Reported measurements

- Li2RhO3 (C2/m, powder, monoclinic honeycomb, low-pressure phase, 300 K): unit cell (measured) a = 5.111 Å, b = 8.835 Å, c = 5.1 Å